Some typical values of the band-gap energy are 2.0 eV for Ce2S3, 2.46 eV for C18H14N2O2S2, 2.7 eV for K2Hg3Ge2S8 and 2.2 eV for SnS2.